Forbidden gap
- AgZnPS4: 2.76 eV
- AgTe3: 0 eV
- K3AgSn3Se8: 1.8 eV
- Cs2BiAgCl6: 2.77 eV